Laboratory data

TiO2 (I41/amd, 298 K): Pressure derivative dB/dP of the isothermal bulk modulus of anatase at zero pressure (uncertainty 1.0), from a Birch fit to volumes up to 4 GPa of hydrostatic pressure with B0 = 179 GPa; positive means that it stiffens as pressure rises | lab-measured | value 4.5 1
Fe3C (Pnma, powder, orthorhombic cementite, 300 K): K0' of magnetic state, refit of earlier compression data | lab-measured | value 4.8 1
CuSbS2 (Pnma): Pressure derivative K' of the volume-like axial modulus of the c axis (14.51 A) of Pnma CuSbS2 (positive means stiffening), third-order Birch-Murnaghan fit up to 10.7 GPa with K0c = 33 GPa | lab-measured | value 15 1
BaSnO3 (Pm-3m, powder, 295 K): Pressure derivative of the bulk modulus, B0' = dB/dP, of cubic BaSnO3 under hydrostatic pressure up to about 49 GPa at room temperature (positive means it stiffens on compression; third-order Birch-Murnaghan fit with B0 = 176 GPa) | lab-measured | value 5.4 1
Au (Fm-3m, polycrystal, 295 K): ratio of a polycrystal's electrical resistance at a nearly hydrostatic pressure of 10,000 kgf/cm2 (0.98 GPa) to that at 1 atm, at room temperature, not corrected for the change of the sample's dimensions | lab-measured | value 0.971 1
ZnGeP2 (I-42d, film): Tetragonal axial ratio c/a of partly Zn/Ge-disordered ZnGeP2 with measured long-range order parameter S = 0.32 (S = 1 fully ordered chalcopyrite, c/a about 1.96; S = 0 random cations, c/a = 2) | lab-measured | value 1.968 1